The bandgap of U3Si2 is 0 eV, as it is metallic.

The bandgap of Ti3SiC2 is 0 eV, as it is metallic.

CsYSiS4 exhibits a bandgap of about 3.8 eV.

What is the bandgap of YSi? It has none, as it is a metal.

BaSi2O2N2 is characterized by a bandgap of approximately 6.6 eV.

The bandgap of TaSi2 is 0 eV, as it is metallic.